Experimental results

composition & method & formation enthalpy [kJ/mol] \\
\hline
RbN3 (I4/mcm) & experiment & -0.2929 \\
Li2W0.975Mo0.025O4 (R-3, 298.15 K) & experiment & -1600 \\
Na2S2 (P63/mmc, powder, 298.15 K) & experiment & -398 \\
TiCu (P4/nmm, powder) & experiment & -22.2 \\
GdPd (Cmcm, powder) & experiment & -165.2 \\
InBr3 (C2/m, at 298 K) & experiment & -428.8 \\
LaBr3 (P63/m, 298.15 K) & experiment & -904.3 \\
Hg2I2 (I4/mmm, 298 K) & experiment & -119.1 \\
Mg6Pd (F-43m, Mg6Pd intermetallic, 298 K) & experiment & -196 \\
USi2 (I41/amd) & experiment & -128.1 \\
ZnAs2 (P21/c) & experiment & -73.61 \\
PbO2 (P42/mnm, powder, PbO2-I, 298 K) & experiment & -274.5 \\
ZrTiO4 (Pbcn, 298.15 K) & experiment & -2024 \\
Mg2Si (Fm-3m) & experiment & -67 \\
FeI2 (P-3m1, at 298 K, by solution calorimetry) & experiment & -118 \\
Ag3Sb (Pmm2, powder) & experiment & -0.5199 \\
ErFeO3 (Pnma) & experiment & -1397 \\
SiC (P63mc, at 298 K, by electromotive force measurements) & experiment & -74.5 \\
Cs2CdCl4 (I4/mmm, powder, 298.1 K) & experiment & -1326 \\
Ca3N2 (Ia-3, by oxide melt drop solution calorimetry) & experiment & -439 \\
EuI2 (P21/c, 298 K) & experiment & -574.6 \\
AuSb2 (Pa-3, 298 K) & experiment & -16.2 \\
La2Sn2O7 (Fd-3m) & experiment & -3091 \\
La2Zn17 (R-3m, give or take 0.036, at 298 K, by solution calorimetry in tin) & experiment & -473 \\